Table 3. Band gap of some solids
Material	Eg (eV)
LiSi2N3	6.4
Mg0.375Mn0.625GeN2	2.7
ZnGeGaN3	3.03
MnAs3H4S6N	2.08